The conduction band of U₃F₁₂(H₂O) lies about 3.8 eV above its valence band. For caesium metavanadate, the band gap is 3.1 eV. The band gap of rubidium metavanadate (3.1 eV) is narrower than that of arsenic(III) oxide (As₂O₃) (4.0 eV). How wide is the band gap in disilver carbonate? It's 2.5 eV. The accepted value for the band gap of La5Cu6.33O4S7 is around 2.0 eV.